| Crystal | Band-gap energy (eV) |
|---|---|
| GeAs | 0.8 |
| Sr2CdGe2OS6 | 3.13 |
| La3Pd4Ge4 | 0 |
| GeTe | 0.7 |
| Sm(FeGe)2 | 0 |
| FeGe | 0 |